For Cd0.9766Zn0.0234Te, $E_g$ = 1.51 eV. Li₂SnTeO₆ possesses a band gap of around 4.0 eV. Bismuth telluride (Bi₂Te₃) exhibits a band gap of 0.15 eV. CoGeTe's band gap is 0.6 eV. Pd1.25Te2 is a metal, with no band gap. Another example is antimony tritelluride (Sb₂Te₃), with a band gap of about 0.3 eV. The accepted value for the band gap of Co₂Ge₃Te₃ is around 0.77 eV. Take the band gap of CsZnDyTe₃ to be 2.12 eV. It takes about 1.3 eV to lift an electron across the band gap of Ga2Se1.2Te1.8. How wide is the band gap in Si₂Sb₂Te₅? It's 0.62 eV.